It takes 2.06 eV to lift an electron across the energy gap of LuFeO3.

What is the energy gap of PtFe? It has none, as it is a metal.